C24H26N2O2S2's forbidden gap is 2.74 eV.

Mn2As4H32S16N8's forbidden gap is approximately 2.31 eV.